OsZr is a metallic conductor, and has no energy gap.

For Ti0.75Zr0.25, the energy gap is zero.

The energy gap of Zr2Co is 0 eV, as it is metallic.

For ZrV2, the energy gap is zero.

ZrIr2 has an energy gap of 0 eV. It is a metal.

For Zr, the energy gap is zero.

BaZr0.9999Bi0.0001O3 has a 4.9 eV energy gap.

Ru2Zr is a metal, with no energy gap.

Zr0.2Ti0.8S3's energy gap is 1.19 eV.

Ga3Zr5 is a metal ($E_g$ = 0 eV).